ScPdSb
Band gap: 0.23 eV

ZnSc2Se4
Band gap: 1.35 eV